Experiment gives MgO (Fm-3m, rocksalt) an elastic constant C44 of 155.4 GPa.
Experiments find that LiBr (Fm-3m) has an elastic constant C44 of 19.3 GPa.
Experiments find that MgF2 (P42/mnm, 298 K) has an elastic constant C44 of 56.7 GPa.
Experiment gives HgSe (F-43m, at 300 K, by pulse-echo sound-velocity measurements) an elastic constant C44 of 22 GPa.
Experiment gives BaTiO3 (P4mm) an elastic constant C44 of 54.4 GPa.
Experiment gives CaF2 (Fm-3m) an elastic constant C44 of 33.78 GPa.
Experiments find that Zn4B6O13 (I-43m) has an elastic constant C44 of 102.3 GPa.
Experiment gives Si (Fd-3m, 298 K) an elastic constant C44 of 79.51 GPa.
Experiment gives WC (P-6m2) an elastic constant C44 of 328 GPa.